Reported measurements

Fe3BO5 (Pnma, powder, low-temperature charge-ordered ludwigite, doubled c, for Fe, 10 K) | measured | ordered moment 4 μB
ErGa (Cmcm, powder, for Er, 3 K) | measured | ordered moment 8.7 μB